Band gap
- Cu₃SbSe₄: 0.31 eV
- K₃AgSn₃Se₈: 1.8 eV
- ZnCu1.6Ag0.4SnSe4: 0.95 eV
- SnSe0.8Te0.2: 0.6 eV
- Tl₂Sn(AsSe₃)₂: 1.08 eV
- Ga0.8In1.2Se3: 2.19 eV
- GaSe0.7Te0.3: 1.79 eV
- Ga₂Se₃ (sphalerite): 1.98 eV
- hafnium triselenide (HfSe₃): 1.02 eV
- gold monoselenide (AuSe): 0.6 eV